Some typical values of the energy gap are 1.9 eV for Ga1.04In0.96P2, 2.78 eV for Zn0.24Ga0.76N0.76O0.24, 1.92 eV for Ga0.90In0.10Se, 3.02 eV for InGaZn9O12, 0 eV for UPd2Ga and 3.17 eV for CuAl0.75Ga0.25O2.